Lanthanum copper oxytelluride's band gap is 2.31 eV.

What is the band gap of GaLa3? It has none, as it is a metal.

La2MnNiO6 is characterized by a band gap of approximately 1.4 eV.

What is the band gap of Al2La? It has none, as it is a metal.